| Compound | Band gap (eV) |
|---|---|
| CuGe₂Hf | 0 |
| Cs4HgSe4HO0.5 | 1.7 |